SmTaO₄
Energy gap: 3.68 eV

CuSm₃GeS₇
Energy gap: 2.29 eV

(K₃I)SmB₁₂(GaS₄)₃
Energy gap: 2.35 eV

K₃Sm(AsS₄)₂
Energy gap: 2.2 eV

Sm₂Mn₃Sb₄S₁₂
Energy gap: 1.5 eV

BaCu2Ge0.3Sn0.7Se4
Energy gap: 1.57 eV